What is the band gap of Na8Mn2(Ge2Se6)2? It is 1.95 eV. For SrAlGe, the band gap is zero.